LuB₂C₂ is a metallic conductor, and has no gap. UB₂C is a metal, with no gap. CrB₂ is a metallic conductor, and has no gap. Mo₅SiB₂ has a gap of 0 eV. It is a metal.